The accepted value for the band gap of Ti0.96Cu0.04O2 is around 3.06 eV. The accepted value for the band gap of potassium hexatitanate is 3.5 eV. CeTiGe is a metallic conductor, and has no band gap. What is the band gap of Na₂La₂Ti₃O₁₀? It is around 3.5 eV.